The band gap is 0 eV for Nb3Te, 0 eV for NbSn2, 0 eV for NbS2, 4.9 eV for YbNbO4, 1.89 eV for NbS2Cl2, 1.12 eV for Nb3Cl8, 0.12 eV for GaNb4Se8, 0 eV for Hg3NbF6, 2.0 eV for CuNbO3 (monoclinic) and 2.36 eV for Sr2CrNbO6.